Table 7. Band gap of some solids
Material	E_g (eV)
Ni0.3333TiS2	0
FeNiSb6	0.16
CeNi2	0
InNi3	0